Measured properties

[measured] NbCuO3 (C2/m): unit cell = 13.54 Å³ per atom
[measured] Sr2CeZrO6 (Pnma, powder, orthorhombic perovskite, Ce/Zr disordered on one site, Pnma setting): unit cell = a = 5.974 Å, b = 8.391 Å, c = 5.907 Å
[measured] Ti0.76Si0.24N (Fm-3m, film): unit cell = a = 4.198 Å
[measured] Ba2YRuO6 (Fm-3m): unit cell = a = 8.339 Å, 14.50 Å³ per atom
[measured] K3Na2LiTeO6 (Cc): unit cell = 14.36 Å³ per atom
[measured] USeO (P4/nmm, 100 K): unit cell = a = 3.894 Å, c = 6.971 Å, 17.61 Å³ per atom
[measured] BiSe (P-3m1): unit cell = a = 4.15 Å, c = 22.84 Å
[measured] H13PbC4I3N2O (P21/c, 293 K): unit cell = 14.76 Å³ per atom
[measured] Y2Si2O7 (C2/m): unit cell = a = 6.9 Å, b = 8.98 Å, c = 4.72 Å
[measured] Sr2PbGe2 (Cmmm): unit cell = a = 4.024 Å, b = 15.423 Å, c = 4.633 Å
[measured] Tl9Pd13 (P-3m1): unit cell = a = 8.958 Å, c = 5.623 Å, 17.76 Å³ per atom
[measured] Li2CoNiO4 (R-3m): unit cell = a = 2.845 Å, c = 14.109 Å
[measured] CH(NH2)2Mn(HCOO)3 (C2/c, powder, monoclinic hybrid perovskite, 300 K): unit cell = a = 13.819 Å, b = 8.702 Å, c = 8.477 Å
[measured] C4H2N10O7 (Pc, 173 K): unit cell = a = 7.8 Å
[measured] CsPH2O4 (P21/m): unit cell = 14.67 Å³ per atom
[measured] Mg2Te3O8 (C2/c): unit cell = a = 12.603 Å, b = 5.225 Å, c = 11.633 Å
[measured] C10H8Cl4N2Pd (P-1, 150 K): unit cell = 13.29 Å³ per atom
[measured] YVO4 (I41/a, powder): unit cell = a = 5.032 Å, c = 11.233 Å
[measured] Mg2CuV2O8 (P21/c): unit cell = a = 6.167 Å, b = 8.172 Å, c = 6.4 Å
[measured] KSi2BO6 (P212121): unit cell = a = 4.704 Å, b = 9.963 Å, c = 10.435 Å, 12.23 Å³ per atom
[measured] Gd2MgGe2 (P4/mbm): unit cell = a = 7.291 Å, c = 4.283 Å, 22.77 Å³ per atom
[measured] TaV2 (Im-3m): unit cell = a = 3.127 Å
[measured] C7H7F3NO3S (P-1, 173 K): unit cell = 10.87 Å³ per atom
[measured] Gd2CCl2 (P-3m1): unit cell = a = 3.763 Å, c = 9.459 Å, 23.20 Å³ per atom